Ce3I(SiS4)2
Bandgap: 2.92 eV

Ba8Sn4S15
Bandgap: 2.31 eV

copper aluminum sulfide (CuAlS2)
Bandgap: 3.5 eV

arsenic monosulfide
Bandgap: 2.5 eV

CoC2(SN)2
Bandgap: 3.2 eV

K2Cu2GeS4
Bandgap: 2.3 eV

tantalum nickel sulfide (Ta2NiS5)
Bandgap: 0.27 eV

SrScCuS3
Bandgap: 2.24 eV

Nb21S8
Bandgap: 0 eV

LaS0.513Se0.487F
Bandgap: 2.35 eV